Sr3Ir4Sn13 has no band gap: it is a metal.

What is the band gap of ErMn6Sn6? It has none, as it is a metal.

SrZnSnSe4 has a 2.14 eV band gap.

Another example is Nb2SnO6, with a band gap of 2.3 eV.

Sn2SbSe2I3 exhibits a band gap of 1.22 eV.

For Ag8SnSe6, the band gap is 0.82 eV.